| Compound | Band gap (eV) |
|---|---|
| Cd0.37Zn0.63Se | 2.23 |
| Ba1.9Eu0.1MgSi2O7 | 6.89 |
| ZrRhSi | 0 |
| Zn2SiO4 | 5.4 |
| Si3N4 | 5.05 |
| ZrSi2 | 0 |